| Material | Energy gap (eV) |
|---|---|
| ScPO4 | 7.2 |
| LaNb3O9 | 3.22 |
| Cd2Ta2O7 | 3.35 |
| Ca2P2O7 | 8.3 |